| Material | Bandgap (eV) |
|---|---|
| Na₂La₂Ti₃O₁₀ | 3.5 |
| PbCrO₄ | 2.3 |
| KIO₃ | 4.02 |
| SrPbO₃ | 1.76 |